dierbium trisulfide
Band gap: 2.58 eV

ErV2BiO8
Band gap: 2.63 eV